CuTeI
Band-gap energy: 1.4 eV

Cd0.9766Zn0.0234Te
Band-gap energy: 1.51 eV